Measured properties

HfCl4 (P2/c, 298.15 K) by measurement -> heat capacity 120 J/(mol K)
KCl (Fm-3m, 298.15 K) by measurement -> heat capacity 51 J/(mol K)
Cs2SO4 (Pnma, 298.15 K) by measurement -> heat capacity 135 J/(mol K)
TiO2 (P42/mnm, 298.15 K) by measurement -> heat capacity 55 J/(mol K)
NaAlSi2O6 (C2/c, 298.15 K) by measurement -> heat capacity 160 J/(mol K)
CrF3 (R-3c, 298.15 K) by measurement -> heat capacity 79 J/(mol K)
InP (F-43m, 300 K) by measurement -> heat capacity 46 J/(mol K)
Zn4Si2H2O9 (Imm2, powder, 298.15 K) by measurement -> heat capacity 288 J/(mol K)